Some typical values of the band gap are 1.76 eV for BiOBr0.375I0.625, 1.74 eV for Cd2P3I, 1.43 eV for Rb2TeI6 and 4.2 eV for LuI3.